The bandgap of CsFe2As2 is 0 eV, as it is metallic. With a bandgap of 0.65 eV, KSnAs is a semiconductor.